Consider Al0.2Ga0.8Sb, which has an energy gap of approximately 0.94 eV.

Another example is FeGa2.634Al0.366, with an energy gap of 0.4 eV.

Co2CrAl is a metal (Eg = 0 eV).

Eg(CuAlGeSe4) = 2.25 eV.

Strontium hexaluminate (SrAl12O19) exhibits an energy gap of about 7.6 eV.

AlBMo is a metallic conductor, and has no energy gap.